## LiNbO3 (R3c, powder): Length of the three long Fe-O bonds of Fe3+ on the Li site in oxidised LiNbO3 with 1 mol% Fe (the long Li-O bond in the undoped crystal is about 2.26 A)
Lab-measured results
value: 2.07 A

## P2W (C2/m, Cmc21 setting): Lattice constant b of the orthorhombic Cmc21 polymorph (beta-WP2), the alternative to monoclinic C2/m alpha-WP2; absolute value in the standard Cmc21 setting, not a difference
Lab-measured results
value: 11.16 A